Rb4GeP4S12
Band gap: 3.0 eV

Co2Ge3Te3
Band gap: 0.77 eV

lithium orthothiogermanate (Li4GeS4)
Band gap: 4.13 eV

Na2ZnGe2Se6
Band gap: 2.36 eV

CuAlGeSe4
Band gap: 2.25 eV

UCo2Ge2
Band gap: 0 eV

Ge5La
Band gap: 0 eV

Cs2CdGe3S8
Band gap: 3.38 eV

Li2CdGeS4
Band gap: 3.15 eV

GeHfIr
Band gap: 0 eV